For LaPd2B2C, the band gap is zero.

What is the band gap of C22H22N2O2S2? It is about 2.73 eV.

C24H56BiI9N4 has a 1.58 eV band gap.

E_g(CH4N2O) = 6.18 eV.